Values from experiment

Y2P4O13 (C2221) | lab-measured | unit cell a = 6.982 Å, b = 17.282 Å, c = 8.539 Å, 13.56 Å³ per atom
Li4B4Al3O12Cl (F-43c, powder, cubic boracite) | lab-measured | unit cell a = 12.969 Å
Ho5Rh3 (P63/mcm) | lab-measured | unit cell a = 8.1 Å, c = 6.337 Å, 22.50 Å³ per atom
Ag2Hg7As4I6 (Pa-3) | lab-measured | unit cell a = 13.107 Å, 29.63 Å³ per atom